Values from experiment

## Ne (Fm-3m)
Measured results
bulk modulus: 1.1 GPa

## Mg2C3 (C2/m, powder)
Measured results
bulk modulus: 103 GPa

## TiNbAlC (P63/mmc)
Measured results
bulk modulus: 183 GPa

## K2Ca(CO3)2 (R-3m, 298 K)
Measured results
bulk modulus: 48.8 GPa

## YCu (Pm-3m)
Measured results
bulk modulus: 70.5 GPa

## NaMgF3 (Pnma)
Measured results
bulk modulus: 75.6 GPa

## Tl (P63/mmc, powder, 295 K)
Measured results
bulk modulus: 31 GPa

## Ba(TeO3)2 (Cmcm)
Measured results
bulk modulus: 88 GPa

## CrB4 (Pnnm, powder)
Measured results
bulk modulus: 230 GPa

## EuO (Fm-3m, 78 K)
Measured results
bulk modulus: 92 GPa

## FeF3 (R-3c, powder)
Measured results
bulk modulus: 14 GPa

## Au0.35Pd0.65Te2 (P-3m1)
Measured results
bulk modulus: 58.6 GPa